Table 9. Band gap of some solids
Material	E_g (eV)
DyV2BiO8	2.66
vanadium beryllide (VBe12)	0
Ti0.9375V0.0625O2	2.91
copper pyrovanadate (Cu2V2O7)	2.2
V3Ge2	0
V8C7	0
Mg3(VO4)2	3.85
sodium metavanadate (NaVO3)	3.1
Te2V2O9	2.0
Lu0.5Yb0.5VO4	3.66